For Cs3Sb1.48Bi0.52Cl9, E_g = 2.83 eV. CsInSn₂Se₆ is a semiconductor whose energy gap is around 1.78 eV. For CsAgSe₄, the energy gap is 1.63 eV. It takes 4.5 eV to lift an electron across the energy gap of CsIO₂F₂. How wide is the energy gap in CsNdTa₂O₇? It's 4.4 eV. Another example is Cs2SnCl4.25Br1.75, with an energy gap of 3.77 eV. CsPbBr0.3Cl2.7 (E_g = 2.86 eV) is a semiconductor. E_g(CsSnCl₃) = 2.8 eV. Cs₂TiBr₂I₄'s energy gap is 1.04 eV. The conduction band of Cs₂Tl₂Cl₆ lies about 2.5 eV above its valence band.